The bandgap is 2.53 eV for SmSF, 2.56 eV for Cu2SiS3, 2.0 eV for La5Cu6O4S7, 2.88 eV for Y3GaS6, 2.1 eV for BaPrCuS3 and 1.55 eV for Cu2BaSnSe3S.